Table 1. Band gap of some solids
Material	E_g (eV)
Pb₃MgNb₂O₉	3.41
Bi₂MoO₆	2.7